C2ReW has no forbidden gap: it is a metal.

Hf5Re24 is a metal (Eg = 0 eV).

For rubidium hexachlorotellurate (Rb2TeCl6), the forbidden gap is 2.38 eV.

The forbidden gap is 2.6 eV in RbPb2Nb3O10, against 1.8 eV in Rb7NbAs4.

The forbidden gap is 3.54 eV in Rb3Ti3P5O20, against 1.33 eV in rubidium hexaiodoplatinate (Rb2PtI6).

The forbidden gap in Rb2Sn4S9 amounts to approximately 2.56 eV.

The conduction band of rubidium hexachlorostannate lies 4.42 eV above its valence band.

Dirubidium telluride (Rb2Te) is a wide-gap material. Its forbidden gap is around 3.3 eV.